GaAs0.6P0.4 and lanthanum(III) phosphate (LaPO₄) have band gaps of 1.91 and 8.7 eV, respectively. The conduction band of sodium manganese phosphate lies 5.18 eV above its valence band. The valence and conduction bands of boron subphosphide (B₆P) are separated by around 3.3 eV. Scandium phosphate (ScPO₄) is an insulator with a band gap of approximately 7.2 eV. The band gap of molybdenum diphosphide (MoP₂) is 0 eV, as it is metallic. Rb₂CdP₂Se₆ is known to have a band gap of approximately 2.58 eV. What is the band gap of Si₄P₄Ru? It is around 1.9 eV. Ca₅(PO₄)₂(SiO₄) is an insulator. Its band gap is approximately 5.16 eV. What is the band gap of cadmium silicon phosphide? It is about 2.2 eV.